Gap
- ZnFe2O4: 1.9 eV
- Gd2TiZnO6: 3.8 eV